E_g(Cs₂InAgBr₆) = 2.36 eV.

The conduction band of Cs₂TeI₆ lies 1.5 eV above its valence band.

How wide is the gap in Cs₂Sn₂S₆? It's about 2.44 eV.

Take the gap of CsSmGeSe₄ to be around 2.2 eV.

The gap in CsCu₅Se₃ amounts to 1.4 eV.

It takes 7.5 eV to lift an electron across the gap of Cs₂LiYCl₆.

CsEuCl₃ (E_g = 2.91 eV) is a semiconductor.

CsPbBr0.3Cl2.7 is a semiconductor whose gap is around 2.86 eV.

CsAl0.33W1.67O6 is a wide-gap material. Its gap is about 3.5 eV.

The accepted value for the gap of Cs2NaY0.997Ce0.003Br6 is about 6.16 eV.